YP is characterized by a bandgap of 1.0 eV. IrSiY is a metal, with no bandgap. YIn₃ is a metal, with no bandgap. For Y6Ge2.5S14, the bandgap is about 1.71 eV. CsCdYSe₃ exhibits a bandgap of 2.54 eV. What is the bandgap of YFe₂Ge₂? It has none, as it is a metal. YTaO₄ has a 5.1 eV bandgap. YCu₂ has a bandgap of 0 eV. It is a metal. It takes about 3.7 eV to lift an electron across the bandgap of YVO₄. The bandgap of YMo₆S₈ is 0 eV, as it is metallic.